Silver(I) periodate is a semiconductor. Its bandgap is 1.69 eV.

The conduction band of Ce3I(SiS4)2 lies 2.92 eV above its valence band.

The valence and conduction bands of Cs2Au2I6 are separated by approximately 1.31 eV.

It takes about 1.0 eV to lift an electron across the bandgap of niobium pentaiodide.

How wide is the bandgap in NaAu(IO3)4? It's 2.6 eV.

For Cs3Bi2I6Cl3, Eg = 2.07 eV.

Tin diiodide is characterized by a bandgap of about 2.4 eV.

The bandgap of vanadium triiodide is 0.7 eV.

The accepted value for the bandgap of bismuth(III) iodide (BiI3) is about 1.7 eV.

Lanthanum oxyiodide (LaOI) is a wide-gap material. Its bandgap is 4.82 eV.